composition, source, value [1e-5 1/MPa]
"Pt (Fm-3m, 250 K): Pressure coefficient of the electrical resistance of a platinum wire, (1/R0) dR/dP, at 250 K under hydrostatic gas pressure; negative means the resistance falls under pressure (resistance, not corrected for the wire's change of size)", lab-measured, -1.85